CePt4Ge12 is metallic, so its energy gap is 0 eV.

The energy gap in CeClO amounts to approximately 3.05 eV.

The energy gap of elemental cerium (Ce) is 0 eV, as it is metallic.

Rb2Au2Cd2S4 exhibits an energy gap of around 2.81 eV.

Li2CdGeSe4's energy gap is about 2.5 eV.

The energy gap of ZnCdSe2 (2.1 eV) is narrower than that of Zn0.97Cd0.03Se (2.66 eV).

Zn0.1Cd0.9Te0.1S0.9 and Ba2CdTeO6 have energy gaps of 2.16 and 3.3 eV, respectively.

What is the energy gap of Cd2P3I? It is about 1.74 eV.